Laboratory data

LaCo2P2 (I4/mmm, for Co, 2 K) by measurement -> ordered moment 0.46 μB
NaFeAs (P4/nmm, roughly, in the orthorhombic phase that forms on cooling, for Fe) by measurement -> ordered moment 0.1 μB
CsCo2Se2 (I4/mmm, for Co) by measurement -> ordered moment 0.52 μB
Sr2ScOsO6 (P21/c, powder, for Os) by measurement -> ordered moment 1.6 μB
Co4Nb2O9 (P-3c1, trigonal, for Co) by measurement -> ordered moment 2.32 μB
CeRu2Ge2 (I4/mmm, at 1.5 K, by neutron diffraction, on a polycrystal, for Ce) by measurement -> ordered moment 1.98 μB
YNi3 (R-3m, for Ni) by measurement -> ordered moment 0.065 μB
CsMnBr3 (P63/mmc, for Mn) by measurement -> ordered moment 3.3 μB
HoFe6Ga6 (I4/mmm, for Ho, 6 K) by measurement -> ordered moment 9.28 μB
Y2Ru2O7 (Fd-3m, roughly, by neutron scattering, for Ru) by measurement -> ordered moment 1.36 μB
PrMnSi (Pmmn, powder, for Mn, 2 K) by measurement -> ordered moment 2.86 μB
Sr2Cr3(AsO)2 (I4/mmm, powder, for Cr, 4 K) by measurement -> ordered moment 2.19 μB